| Crystal | E_g (eV) |
|---|---|
| SrIr4In2Ge4 | 0.25 |
| Cu0.68Ag0.3InTe2 | 0.9 |
| Ga0.877In0.123As0.112Sb0.888 | 0.58 |
| V3In | 0 |
| indium(III) phosphide | 1.35 |
| In4SnSe4 | 1.6 |